SrZnGeS4
Band gap: 3.63 eV

BeGeN2
Band gap: 4.9 eV

SrHgGeSe4
Band gap: 2.42 eV

K2HC3N3O3
Band gap: 4.94 eV